Experimental results

Experiments find that MnCuO2 (C2/m, powder) has a unit cell of b = 2.883 Å, c = 5.891 Å.
Experiment gives RbPbI3 (Pnma, powder, orthorhombic NH4CdCl3 type (delta), Pnma setting, 300 K) a unit cell of a = 10.259 Å, b = 4.768 Å, c = 17.358 Å.
Experiments find that Dy5C2Br9 (P21/c, 293 K) has a unit cell of 28.27 Å³ per atom.
Experiment gives DyCu3(OH)6Cl3 (P-3m1, powder, trigonal kagome layered, 4 K) a unit cell of a = 6.763 Å, c = 5.605 Å.
Experiment gives Pr3GePO9 (P21/c) a unit cell of 13.76 Å³ per atom.
Experiment gives ZnH12C2S2N6O6 (Fdd2, 293 K) a unit cell of a = 12.118 Å, b = 14.421 Å, c = 14.069 Å, 10.60 Å³ per atom.
Experiment gives BaFe2S3 (Cmcm, powder) a unit cell of a = 8.795 Å, b = 11.244 Å, c = 5.292 Å.
Experiment gives VAsH9C3NO5F (C2/c, 293 K) a unit cell of 9.19 Å³ per atom.
Experiments find that Al4CO4 (Cmc21) has a unit cell of a = 5.76 Å, b = 8.537 Å, c = 9.121 Å, 12.46 Å³ per atom.
Experiments find that Sc2VO5 (I-4, 296 K) has a unit cell of a = 7.79 Å, c = 14.605 Å, 11.08 Å³ per atom.
Experiment gives C9H13ClHg (P-1, 100 K) a unit cell of 10.05 Å³ per atom.
Experiments find that H9C6N2Cl (P212121, 100 K) has a unit cell of a = 5.702 Å, b = 8.533 Å, c = 14.781 Å, 9.99 Å³ per atom.
Experiments find that DyGa1.24Si0.76 (I41/amd, 120 K) has a unit cell of a = 4.081 Å.
Experiment gives Mg3P4H48N2O30 (C2/m, 289 K) a unit cell of 8.59 Å³ per atom.
Experiment gives PrLuO3 (Pnma, powder) a unit cell of a = 5.991 Å.
Experiments find that C6H8O5 (P2/c, 203 K) has a unit cell of a = 13.487 Å.
Experiment gives TeH4C2I3 (P21/c, 150 K) a unit cell of 21.73 Å³ per atom.
Experiment gives Bi0.86Sb0.14 (R-3m, 300 K) a unit cell of a = 4.528 Å, c = 11.816 Å.
Experiment gives Mn2GaCo (F-43m, powder, 295 K) a unit cell of a = 5.869 Å.
Experiments find that Sn0.808Mg0.192O2 (P42/mnm, film) has a unit cell of a = 4.76 Å.
Experiments find that C10H7Br5O2 (Cc, 90 K) has a unit cell of 14.30 Å³ per atom.
Experiments find that Rb4O6 (I-43d, powder, cubic Pu2C3 type) has a unit cell of a = 9.323 Å.
Experiments find that Ca2La8(SiO4)6O2 (P63/m, powder, hexagonal oxyapatite, 295 K) has a unit cell of a = 9.656 Å, c = 7.153 Å.
Experiments find that Ba3TbRu2O9 (P63/mmc) has a unit cell of a = 5.837 Å, c = 14.426 Å, 14.19 Å³ per atom.